Laboratory data

## Ba2Pb (Pnma)
Experimental results
unit cell: a = 8.65 Å, b = 5.69 Å, c = 10.62 Å

## Sr2CrTaO6 (I4/m, powder)
Experimental results
unit cell: c = 7.89 Å

## TiNi (Pm-3m)
Experimental results
unit cell: a = 3.02 Å

## PaIr3 (Pm-3m, powder)
Experimental results
unit cell: a = 4.05 Å

## Sr2NiP2O8 (P21/c, 298 K)
Experimental results
unit cell: 13.2 Å³ per atom

## CuH8C6SN2O4 (C2/c, 173 K)
Experimental results
unit cell: 10.4 Å³ per atom

## ZnH8C3N2O6 (Pna21, 110 K)
Experimental results
unit cell: a = 8.66 Å, b = 7.72 Å, c = 11.48 Å, 9.6 Å³ per atom

## Hg3PClO4 (P213)
Experimental results
unit cell: a = 8.29 Å

## Sr2C(NCl)2 (C2/m)
Experimental results
unit cell: a = 9.62 Å, b = 4.25 Å, c = 7.25 Å

## Sr2OI2 (Ibam)
Experimental results
unit cell: a = 7.41 Å

## Al2CuCl8 (P21/c, 293 K)
Experimental results
unit cell: 26.9 Å³ per atom

## HfCoSb (F-43m)
Experimental results
unit cell: a = 6.04 Å

## Ba5Ta3NbO15 (P-3m1)
Experimental results
unit cell: a = 5.8 Å, c = 11.82 Å

## C6H5O2N2F (P21/c, 120 K)
Experimental results
unit cell: 9.7 Å³ per atom

## Nd4V5Si4O22 (C2/m, 293 K)
Experimental results
unit cell: 11.5 Å³ per atom

## BaFe0.55Ni1.45P2O8 (R-3)
Experimental results
unit cell: a = 4.81 Å, c = 23.33 Å